What is the bandgap of NiAg2O2? It has none, as it is a metal.

Ca2FeClO3 is a semiconductor. Its bandgap is 2.19 eV.